compound	static permittivity (experimental)
ZnGa2O4 (Fd-3m)	10.5
BaZr0.9Y0.1O2.95 (Pm-3m, film, cubic perovskite, 300 K)	33
InCuSe2 (I-42d)	11.3
BaSr4Ta4O15 (P-3m1, 97% dense)	31.7
CuBr (F-43m, 80 K)	6.2
Ba5TaNb3O15 (P-3m1)	37.2
LiCl (Fm-3m, 293 K)	11.86
Al0.6Sc0.4N (P63mc, film, wurtzite, along c)	28
Kr (Fm-3m)	1.88
Sr1.85Ca0.15TiO4 (I4/mmm)	39.3
Fe0.92O (Fm-3m, 295 K)	22.6
YVO4 (I41/amd, in the basal plane, 13 K)	9.318
CoO (Fm-3m, 295 K)	14
PbI2 (P-3m1, in the basal plane)	26.4
Bi12TiO20 (I23, 295 K)	47.9
La0.6Y1.4O3 (P-3m1, hexagonal)	26